Experimental results

- FeAg2SnS4 (I-42m, 298 K): formation enthalpy (experimental) -330 kJ/mol
- KBrO4 (Pnma, at 298 K): formation enthalpy (experimental) -288 kJ/mol
- Ni2Si (Pnma): formation enthalpy (experimental) -141 kJ/mol
- Y5Mg24 (I-43m, by calorimetry): formation enthalpy (experimental) -217 kJ/mol
- TiSi2 (Fddd, powder): formation enthalpy (experimental) -171 kJ/mol
- Ga3Co (P42/mnm, give or take 0.023, by high-temperature direct synthesis calorimetry): formation enthalpy (experimental) -118 kJ/mol
- NbB2 (P6/mmm, 298 K): formation enthalpy (experimental) -198 kJ/mol
- Nb2N (P-31m, 298.15 K): formation enthalpy (experimental) -256 kJ/mol
- K2S (Fm-3m, 298 K): formation enthalpy (experimental) -379 kJ/mol
- HfAl0.96Zn2.04 (Pm-3m, 300 K): formation enthalpy (experimental) -156 kJ/mol
- AuSn2 (Pbca, by solution calorimetry): formation enthalpy (experimental) -42 kJ/mol
- Li2U(MoO5)2 (P-1, powder, 298 K): formation enthalpy (experimental) -3460 kJ/mol
- LiF (Fm-3m, 298 K): formation enthalpy (experimental) -617 kJ/mol
- GeBi4Te7 (P-3m1, powder, 298 K): formation enthalpy (experimental) -232 kJ/mol
- LiHg3 (P63/mmc, give or take 0.022, at 291 K): formation enthalpy (experimental) -110 kJ/mol
- CoC2O4 (P21/c, powder): formation enthalpy (experimental) -858 kJ/mol
- LaZn4 (Cmcm, powder, 298 K): formation enthalpy (experimental) -162 kJ/mol
- UNi2 (P63/mmc, 295 K): formation enthalpy (experimental) -114 kJ/mol
- OsSb2 (Pnnm, powder): formation enthalpy (experimental) -22 kJ/mol
- NaBF4 (Cmcm, 298.15 K): formation enthalpy (experimental) -1840 kJ/mol
- Cu3SbS3 (P21/c, powder, 298 K): formation enthalpy (experimental) -189 kJ/mol
- CaCN2 (R-3m, powder, 298 K): formation enthalpy (experimental) -351 kJ/mol
- Zr2Ni7 (C2/m, by direct synthesis calorimetry): formation enthalpy (experimental) -366 kJ/mol
- Ni2MnIn (Fm-3m, 298 K): formation enthalpy (experimental) -98 kJ/mol